Ga4B2O9 is a wide-gap material. Its band gap is approximately 4.46 eV. Zn0.51Ga0.49N0.49O0.51 is known to have a band gap of 2.65 eV. With a band gap of 2.41 eV, CuGa0.95In0.05S2 is a semiconductor. Ga2SnTa5 has a band gap of 0 eV. It is a metal. For Cs2Ga2S5, $E_g$ = 2.91 eV. (Al0.11Ga0.89)2O3's band gap is around 4.88 eV. The accepted value for the band gap of (K3I)SmB12(GaS4)3 is around 2.35 eV. What is the band gap of GaSb? It is approximately 0.7 eV. It takes approximately 2.05 eV to lift an electron across the band gap of GaSe. RuGa2 is a narrow-gap material with a band gap of 0.42 eV.